Some typical values of the forbidden gap are 1.88 eV for KEuPSe₄, 0 eV for Ca₂Cu₆P₅, 3.46 eV for ScV0.5P0.5O4, 1.4 eV for AgBi(PSe₃)₂, 0.43 eV for Th₃P₄ and 3.42 eV for NaB₃P₂S₁₀.